The band gap in Zn0.51Ga0.49N0.49O0.51 amounts to approximately 2.65 eV. It takes approximately 1.6 eV to lift an electron across the band gap of LuN. BC₂N possesses a band gap of about 2.0 eV. For C₂₄H₆₆N₆O₃Bi₃I₁₇, the band gap is 1.59 eV.